Table 8. Band gap of some solids
Material	E_g (eV)
B4Ru4Y	0
LiAg3(RuO3)2	0.1